Band gap
- copper aluminum selenide (CuAlSe₂): 2.67 eV
- BaIn₂Se₄: 2.62 eV
- La₂PbSe₄: 1.26 eV
- Cs₂HgSe₂: 2.9 eV
- Pb0.6Ge0.4Se: 0.4 eV
- Sr₃Sc₂Cu₂Se₂O₅: 2.9 eV
- Sr1.3Pb0.7GeSe4: 1.65 eV
- CuBiSeCl₂: 1.33 eV
- CuGa₃Se₅: 1.82 eV
- GdMo₆Se₈: 0 eV